Table 8. Band-gap energy of some solids
Material	Eg (eV)
Cu2NiSnSe4	1.1
ZnSe	2.7